| Crystal | Band gap (eV) |
|---|---|
| NdGaO₃ | 3.8 |
| Ba₂Cd(BO₂)₆ | 4.59 |
| LaAlO₃ | 5.6 |
| AgIn0.95Sn0.05O2 | 2.05 |